The accepted value for the bandgap of Sr₂ZnTeO₆ is 4.14 eV. ZnSb₂O₆ is a wide-gap material whose bandgap is 3.38 eV.